For NbReSi, the band gap is zero.

Niobium metal is a metallic conductor, and has no band gap.

Nb₂Be₁₇ is metallic, so its band gap is 0 eV.

The valence and conduction bands of SbNbO₄ are separated by around 3.1 eV.

The conduction band of niobium pentabromide lies about 2.0 eV above its valence band.

How wide is the band gap in Na₂Nb₄O₁₁? It's 3.6 eV.

What is the band gap of RbPb₂Nb₃O₁₀? It is around 2.6 eV.

Nb₃O₇F is characterized by a band gap of about 3.39 eV.

What is the band gap of niobium tin carbide (Nb₂SnC)? It has none, as it is a metal.

Niobium diarsenide is a metallic conductor, and has no band gap.